MgB2 is a metallic conductor, and has no band gap. The band gap in MgTa2O6 amounts to 4.28 eV. The band gap is 4.06 eV in MgWO4, against 3.43 eV in LiMgVO4.